## Cd2H19C11Se4N7 (Pc, 297 K)
Experimental results
unit cell: 13.15 Å³ per atom

## FeSb(OF)2 (C2/c, 293 K)
Experimental results
unit cell: a = 11.913 Å, b = 4.96 Å, c = 5.5 Å

## C9H13Ga (P-1, 100 K)
Experimental results
unit cell: 9.68 Å³ per atom

## CrAgSe2 (R3m, 4 K)
Experimental results
unit cell: a = 3.69 Å, c = 21.024 Å, 20.66 Å³ per atom

## Re0.80W0.20B2 (P63/mmc)
Experimental results
unit cell: a = 2.903 Å, c = 7.532 Å

## CaTeO3 (P1, 275 K)
Experimental results
unit cell: 16.88 Å³ per atom

## K2C6O9NH7S (P-1, 133 K)
Experimental results
unit cell: 11.80 Å³ per atom

## CuAlO2 (R-3m, powder, 295 K)
Experimental results
unit cell: a = 2.856 Å, c = 16.94 Å

## Fe4Te3S (P4/nmm)
Experimental results
unit cell: a = 3.798 Å

## H4CN (P21/c, 296 K)
Experimental results
unit cell: 7.04 Å³ per atom

## Fe1.03Te0.65Se0.35 (P4/nmm)
Experimental results
unit cell: a = 3.801 Å

## K2Ga2As3 (P21/c)
Experimental results
unit cell: a = 13.782 Å, b = 6.739 Å, c = 15.644 Å

## Sr0.9La0.1Cu0.98Ni0.02O2 (P4/mmm)
Experimental results
unit cell: a = 3.943 Å, c = 3.417 Å

## ZrPdGe (Pnma)
Experimental results
unit cell: a = 6.677 Å, b = 3.954 Å, c = 7.702 Å

## CsCuCl3 (P6522, distorted hexagonal perovskite)
Experimental results
unit cell: a = 7.217 Å, c = 18.185 Å

## GaAgSe2 (I-42d)
Experimental results
unit cell: a = 5.992 Å, c = 10.883 Å, 24.42 Å³ per atom

## NbSe2 (P63/mmc)
Experimental results
unit cell: c = 12.542 Å

## MnSnTeO6 (P321, powder, chiral trigonal, MnSb2O6 type, 300 K)
Experimental results
unit cell: a = 8.784 Å, c = 4.793 Å

## La2PdGe6 (C2/m)
Experimental results
unit cell: a = 8.216 Å, b = 8.416 Å, c = 11.294 Å

## AsSe (P21/c)
Experimental results
unit cell: 26.61 Å³ per atom

## C10H14Cl6N4Sn (P-1, 293 K)
Experimental results
unit cell: 13.00 Å³ per atom

## BaSm2CoO5 (Immm)
Experimental results
unit cell: b = 5.903 Å

## EuZn2As2 (P-3m1, powder, trigonal, 300 K)
Experimental results
unit cell: a = 4.213 Å, c = 7.184 Å

## C7H6Cl2N2S (P-1, 291 K)
Experimental results
unit cell: 12.70 Å³ per atom

## C20H14O10Zn (P-1, 293 K)
Experimental results
unit cell: 9.52 Å³ per atom

## SmPtGe (Pmmn)
Experimental results
unit cell: a = 4.4 Å, b = 14.281 Å, c = 7.566 Å

## Mg2SiO4 (Imma)
Experimental results
unit cell: a = 5.698 Å, b = 11.462 Å, c = 8.257 Å

## H2C2N (Pna21, 280 K)
Experimental results
unit cell: a = 11.704 Å, b = 9.502 Å, c = 3.817 Å, 10.61 Å³ per atom

## Ti5O9 (P-1)
Experimental results
unit cell: b = 7.12 Å

## NaCr2InH4O10 (C2/m, 293 K)
Experimental results
unit cell: 11.40 Å³ per atom

## BaGaCuP2 (I4/mmm)
Experimental results
unit cell: a = 3.957 Å, c = 13.057 Å

## La3LuSe6 (Pnnm, 193 K)
Experimental results
unit cell: a = 14.62 Å, b = 17.574 Å, c = 4.154 Å, 26.68 Å³ per atom